Consider scandium sesquiselenide, which has a forbidden gap of about 2.13 eV.

Consider Ba2GdInSe5, which has a forbidden gap of 2.24 eV.